Bi2Te2S ($E_g$ = 0.22 eV) is a narrow-gap material.

For Rb2TeCl6, $E_g$ = 2.38 eV.

$E_g$(La2Te3) = 1.4 eV.

Pd1.25Te2 has no forbidden gap: it is a metal.

ZrGeTe4 ($E_g$ = 0.5 eV) is a semiconductor.

Bi3Te is a metal, with no forbidden gap.

CrSiTe3 is a narrow-gap material. Its forbidden gap is around 0.4 eV.

What is the forbidden gap of Cu2Te? It is 1.04 eV.

Take the forbidden gap of Cd0.9482Zn0.0518Te to be approximately 1.54 eV.

Cs2ZnGe3Te8 is a semiconductor whose forbidden gap is approximately 1.07 eV.